Experimental results

Measurements on YNiIn0.77Al0.23 (P-62m) yield a unit cell of c = 3.771 Å.

By experiment, one obtains for Fe3O4 (Fd-3m, nanostructure) a unit cell of a = 8.393 Å.

Measurements on DyRhIn5 (P4/mmm) yield a unit cell of a = 4.591 Å, c = 7.394 Å.

Measurements on S (P2/c) yield a unit cell of 26.34 Å³ per atom.

By experiment, one obtains for LiYSi (P-62m) a unit cell of a = 7.023 Å, c = 4.212 Å.

Measurements on CsC3O3N7 (Pca21, 153 K) yield a unit cell of a = 10.376 Å, b = 10.128 Å, c = 7.668 Å, 14.39 Å³ per atom.

By experiment, one obtains for BaTm2CuO5 (Pnma) a unit cell of a = 12.095 Å, b = 5.6 Å, c = 7.06 Å, 13.28 Å³ per atom.

By experiment, one obtains for Co0.11Pt0.89 (Fm-3m, nanostructure) a unit cell of a = 3.898 Å.

By experiment, one obtains for NaU2B10O24 (Cc, 296 K) a unit cell of 11.53 Å³ per atom.

Measurements on ScCuCa0.01O2 (R-3m) yield a unit cell of a = 3.223 Å, c = 17.108 Å.

Measurements on TaAg7S6 (Pc) yield a unit cell of 20.77 Å³ per atom.

By experiment, one obtains for Cu3H12C6Br2N3 (P21/c, 140 K) a unit cell of 12.40 Å³ per atom.

By experiment, one obtains for TlCu1.5Fe0.5Se2 (I4/mmm) a unit cell of a = 3.969 Å, c = 13.691 Å.

By experiment, one obtains for S (C2/c, 163 K) a unit cell of a = 12.533 Å, b = 10.275 Å.

Measurements on NaMn2O4 (Pnma, powder, 1.5 K) yield a unit cell of a = 8.861 Å, b = 2.841 Å, c = 11.197 Å.

By experiment, one obtains for C6H12O7N2Te (P-1, 120 K) a unit cell of 9.31 Å³ per atom.